For Lu0.5Ho0.5VO4, the band gap is 3.68 eV.

Sr0.5Rb0.5BiO3 has a band gap of 0 eV. It is a metal.

Ag2GeO3 exhibits a band gap of 1.8 eV.

Take the band gap of La2TiZnO6 to be 3.9 eV.

The accepted value for the band gap of Ce2TeO2 is 2.1 eV.

Ba2Mg(BO2)6 is an insulator whose band gap is approximately 6.97 eV.

What is the band gap of ReO3? It has none, as it is a metal.

Ba3In2O5Cu2S1.5Se0.5 is a semiconductor whose band gap is 1.65 eV.

CeSbSe2O is a semiconductor with a band gap of 0.6 eV.

$E_g$(SrGa2O4) = 4.7 eV.